{"formula": "Ta (Im-3m, 295 K)", "source": "experimental", "plasma energy [eV]": 7.2}
{"formula": "NbSe2 (P63/mmc, in the basal plane)", "source": "experimental", "plasma energy [eV]": 2.7}
{"formula": "Au (Fm-3m, by Drude fit to optical constants)", "source": "experimental", "plasma energy [eV]": 9}
{"formula": "LaH2 (Fm-3m, film)", "source": "experimental", "plasma energy [eV]": 3.9}
{"formula": "ZrN (Fm-3m, at room temperature, by spectroscopic ellipsometry, on an epitaxial film)", "source": "experimental", "plasma energy [eV]": 8.1}
{"formula": "Ti0.60Sc0.40N (Fm-3m, film)", "source": "experimental", "plasma energy [eV]": 5.8}